PbSnS2
Band gap: 1.05 eV

lead chromate
Band gap: 2.3 eV

CsPbBr2.7Cl0.3
Band gap: 2.36 eV

Ca3PbN
Band gap: 0 eV

Au2Pb
Band gap: 0 eV

PbO (tetragonal)
Band gap: 1.9 eV

PbGa2GeS6
Band gap: 2.37 eV

lead chloride (PbCl2)
Band gap: 4.88 eV

PbSb2S4
Band gap: 1.13 eV

Pb14As6S23
Band gap: 1.38 eV